V3Sn is metallic, so its band gap is 0 eV.

Na2CaV4O12 possesses a band gap of around 2.92 eV.

Zn3V2TeO10 is known to have a band gap of approximately 2.96 eV.

GdV2BiO8 has a band gap of approximately 2.6 eV.

With a band gap of around 3.09 eV, barium pyrovanadate (Ba2V2O7) is a wide-gap material.

The band gap in LiMgP0.83V0.17O4 amounts to around 3.9 eV.

The conduction band of divanadium trioxide lies approximately 0.6 eV above its valence band.

For vanadium(V) oxide (V2O5), the band gap is approximately 2.24 eV.

The accepted value for the band gap of vanadium triiodide (VI3) is about 0.7 eV.

For pentavanadium trisilicide, the band gap is zero.